Laboratory data

## YSi3Ni (Amm2)
Experimental results
unit cell: a = 4.01 Å, b = 3.947 Å, c = 20.958 Å, 16.59 Å³ per atom

## Ag2BiO3 (Pc)
Experimental results
unit cell: a = 5.955 Å, b = 6.31 Å

## PH3O4 (P212121, 295 K)
Experimental results
unit cell: a = 4.555 Å, b = 8.336 Å, c = 14.107 Å, 8.37 Å³ per atom

## Rb2Co2O3 (Pnma)
Experimental results
unit cell: a = 11.729 Å, b = 6.058 Å, c = 8.004 Å, 20.31 Å³ per atom

## YbIn2Au (Cmcm)
Experimental results
unit cell: a = 4.559 Å, b = 10.764 Å, c = 7.552 Å, 23.16 Å³ per atom

## SrCu2O3 (Cmmm, powder, 290 K)
Experimental results
unit cell: a = 3.93 Å

## UGeSe (I4/mmm)
Experimental results
unit cell: a = 3.932 Å, c = 16.969 Å, 21.87 Å³ per atom

## CePd3S4 (Pm-3n)
Experimental results
unit cell: a = 6.713 Å

## NiO (Fm-3m)
Experimental results
unit cell: a = 4.179 Å, 9.12 Å³ per atom

## CaAs2(HO2)4 (P-1)
Experimental results
unit cell: a = 8.558 Å, b = 7.697 Å, c = 5.721 Å

## La5Zn2Sn (I4/mcm, 293 K)
Experimental results
unit cell: a = 8.328 Å, c = 14.334 Å, 31.06 Å³ per atom

## HoCuZnAs2 (P-3m1)
Experimental results
unit cell: a = 4.094 Å, c = 6.673 Å